The accepted value for the band gap of lithium gallium ditelluride is 2.31 eV.

Li2ZnGeS4's band gap is 4.07 eV.

For lithium iodide (LiI), E_g = 6.1 eV.

E_g(lithium nickel dioxide (LiNiO2)) = 0.4 eV.